Band gap
- magnesium ditantalate (MgTa2O6): 4.28 eV
- manganese(II) metavanadate: 1.31 eV